It takes approximately 1.0 eV to lift an electron across the band gap of niobium pentaiodide (NbI5).

Bi2InNbO7 exhibits a band gap of about 2.7 eV.

The band gap in magnesium metaniobate (MgNb2O6) amounts to around 4.2 eV.

The band gap in LiNb0.75Ta0.25O3 amounts to 4.1 eV.

For CsNdNb2O7, the band gap is 3.64 eV.

Nb3Ir has no band gap: it is a metal.